Uranium trialuminide (UAl₃) is a metal, with no forbidden gap.

Aluminum trifluoride (AlF₃) has a forbidden gap of about 11.0 eV.